Ba3In2O6 possesses a band gap of about 2.8 eV.

In2O3(ZnO)3 exhibits a band gap of 2.6 eV.